What is the band gap of SnZrSe₃? It is 1.07 eV. BaCdGeSe₄ has a band gap of approximately 1.77 eV.